compound	value (measured) [cm-1/kbar]
Mg2SiO4 (Pnma, olivine, 291 K): Raman mode at 922 cm-1, quasi-hydrostatic	0.302
Mg2SiO4 (Pnma, olivine, 291 K): Ag Raman mode at 826 cm-1, 0-85 kbar	0.307
SiO2 (P42/mnm, powder, 295 K): Initial pressure slope of the frequency of stishovite's highest Eu infrared mode (836 cm-1 at 1 atm), from a quadratic fit up to 360 kbar; positive means it stiffens under compression	0.28
SiO2 (P42/mnm, powder, 295 K): Initial pressure slope of the frequency of stishovite's middle Eu infrared mode (580 cm-1 at 1 atm), from a quadratic fit up to 360 kbar; positive means it stiffens under compression	0.44
Mg2SiO4 (Pnma, 291 K): Shift of forsterite's 826 cm-1 Ag Raman mode (Si-O stretch) per kbar of hydrostatic pressure at 291 K; positive means the frequency rises	0.307
CdSe (F-43m, nanostructure): Pressure slope dω/dP of the LO phonon (205 cm-1 at ambient pressure) in 4.5 nm zinc-blende CdSe nanocrystals, linear fit under hydrostatic pressure up to 50 kbar; positive means the frequency rises on compression	0.43